composition	hole mobility (experimental) [cm²/(V s)]
GaSb (F-43m, 9.5e+17 carriers per cm³, Hall, 295 K)	275
FeSi2 (Cmce, Hall, 295 K)	46
BP (F-43m, 1e+18 carriers per cm³, 295 K)	500
YNiBi (F-43m, polycrystal, 2.6e+19 carriers per cm³, Hall, 300 K)	254.8